Table 8. Band-gap energy of some solids
Material	Eg (eV)
LiAlB14	1.82
Li2CO3	7.5
LiGaS2	4.15
Li3AlP2	2.75
Li2In2GeS6	3.45
Cs2LiYBr6	5.7
LiH3(SeO3)2	4.9
Li0.9Zn0.1Ge1.9Ga0.1N3	3.72
LiGaSe2	3.57
Li2RuO3	0.11